Tl2TeI6 possesses a band gap of 1.47 eV.

For Tl3Bi3(PS4)4, E_g = 1.88 eV.

Another example is Tl2CdGeSe4, with a band gap of 1.71 eV.

The band gap of TlNi2S2 is 0 eV, as it is metallic.

Tl4PbI6 has a wider band gap (2.35 eV) than TlS2 (1.4 eV).

E_g(TlGaSnSe4) = 1.95 eV.

Another example is Tl2SnSe3, with a band gap of around 1.3 eV.

The valence and conduction bands of Cs2Tl2Cl6 are separated by 2.5 eV.

The band gap of thallium indium ditelluride (TlInTe2) is 0.86 eV.